La₂PbSe₄
Bandgap: 1.26 eV

Ca₅MnPb₃
Bandgap: 0 eV

PbSb
Bandgap: 0 eV

PbSeO₄
Bandgap: 4.3 eV

Pb0.97Ge0.03Se
Bandgap: 0.25 eV

PbIn₆Te₁₀
Bandgap: 1.08 eV